What is the band gap of Ba2Cr4GeSe10? It is 0.64 eV. The band gap is 2.7 eV in Cd0.56Mg0.44Se, against 0.82 eV in TlSbSe2. The band gap in KEuPSe4 amounts to 1.88 eV. Cu2CdGeS0.8Se3.2 is a semiconductor. Its band gap is around 1.45 eV. K3Rb3Zn4Sn3Se13 is a semiconductor with a band gap of 2.6 eV.